$E_g$(La(OH)SO₄) = 5.18 eV. Going from stannic sulfide (SnS₂) to CdTm₂S₄, the bandgap rises from 2.2 eV to 2.4 eV. $E_g$(osmium disulfide) = 2.0 eV. SnSe0.87S0.1I0.03 is characterized by a bandgap of 0.93 eV. Boron monosulfide has a bandgap of approximately 3.1 eV.